The conduction band of NbI5 lies around 1.0 eV above its valence band. It takes approximately 4.93 eV to lift an electron across the bandgap of GdNbO4. Nb3O7F is characterized by a bandgap of 3.39 eV. NiNb2O6 is characterized by a bandgap of 2.2 eV.